| Compound | Band gap (eV) |
|---|---|
| GeO2 (rutile) | 4.68 |
| BaV2SeO8 | 2.13 |
| Ti0.99Sn0.01O2 | 3.32 |
| mercury(II) sulfate | 4.13 |
| calcium tantalum oxynitride (CaTaO2N) | 2.4 |
| Sr(SbO3)2 | 5.0 |
| SrSn(PO4)2 | 3.76 |
| lead hexaferrite (PbFe12O19) | 2.3 |
| Ti0.995Cu0.005O2 | 3.17 |
| beryllium orthosilicate | 8.5 |